Laboratory data

[measured] CsFe2As2 (I4/mmm, surface, (001) face, 122-type iron arsenide): work function = 1.3 eV
[measured] CuSbS2 (Pnma, film, chalcostibite): work function = 4.34 eV
[measured] Pd (Fm-3m, (111) face): work function = 5.55 eV
[measured] Mo (Im-3m, (111) face): work function = 4.4 eV
[measured] Ge (Fd-3m, (001) face): work function = 4.77 eV
[measured] WSe2 (P63/mmc, film, (001) face, layered hexagonal, 00.1-textured): work function = 5.08 eV
[measured] K (Im-3m, film, 80 K): work function = 2.45 eV
[measured] Ag (Fm-3m, surface, (111) face, fcc, 300 K): work function = 4.6 eV
[measured] MoTe2 (P21/m, film, 1T' (monoclinic)): work function = 4.5 eV
[measured] NiAl (Pm-3m, surface, (110) face, CsCl structure (B2)): work function = 4.81 eV
[measured] Nb (Im-3m, (111) face): work function = 4.08 eV
[measured] CH6NSnI3 (Pm-3m, film): work function = 4.7 eV
[measured] Tb (P63/mmc): work function = 3 eV
[measured] Y (P63/mmc, surface): work function = 3.1 eV
[measured] Cu (Fm-3m, surface, (110) face, fcc): work function = 4.56 eV
[measured] Nb2SiTe4 (P21/c, monoclinic layered): work function = 4.36 eV
[measured] ZrS2 (P-3m1, (001) face): work function = 5.2 eV
[measured] Hf (P63/mmc, film): work function = 3.9 eV
[measured] Zr (P63/mmc, surface): work function = 4.05 eV
[measured] As (R-3m, film): work function = 4.72 eV
[measured] Pd (Fm-3m, (111) face): work function = 5.44 eV
[measured] Ag (Fm-3m, (110) face): work function = 4.1 eV
[measured] Au (Fm-3m, film): work function = 4.96 eV
[measured] TiC (Fm-3m, surface, (100) face, rocksalt): work function = 4.1 eV